Measured properties

- Al2CuO4 (Fd-3m, powder): Solubility limit of Cd on the Cu site of CuAl2O4 spinel: the largest x in CdxCu1-xAl2O4 reached by solid-state reaction of the oxides at 1223 K: value (lab-measured) 0.58 fraction of Cu replaced by Cd